Bandgap
- FeAgO₂: 1.82 eV
- yttrium orthoniobate: 4.4 eV
- PdCrO₂: 0 eV
- K₃Ta₃Si₂O₁₃: 4.1 eV
- niobium dioxyfluoride (NbO₂F): 3.2 eV
- lithium indate: 4.0 eV